Cu6Ge6O18 is known to have a band gap of around 3.47 eV.

SrPt4Ge12 is a metallic conductor, and has no band gap.

Pb0.6Ge0.4Se is a narrow-gap material with a band gap of around 0.4 eV.

For CoGeY, the band gap is zero.